Band gap
- BiB2O4(OH): 4.28 eV
- ZnTa2O6: 4.36 eV
- CrTaO4: 2.82 eV
- Li2WO4: 4.1 eV